| Crystal | E_g (eV) |
|---|---|
| La3AsS5Br2 | 2.83 |
| La2CoIrO6 | 0.26 |
| LaBS3 | 3.18 |
| La2IOs2 | 0 |
| lanthanum tristannide (LaSn3) | 0 |
| La2Co2Se2O3 | 1.4 |